Table 8. Band gap of some solids
Material	$E_g$ (eV)
Cd4SiSe6	1.95
CdSiP2	2.2
Ag2BaSiSe4	1.83
Li2PbSiS4	2.51
Si3N4	5.05
Ca2Si5N8	4.96